YbNi2Ge2 has no band gap: it is a metal. YbPd2Si2 is a metal, with no band gap. YbMo6Se8 is a metal, with no band gap. YbNiSn has no band gap: it is a metal. With a band gap of 2.61 eV, CsYbZnS3 is a semiconductor. GePtYb is a metallic conductor, and has no band gap.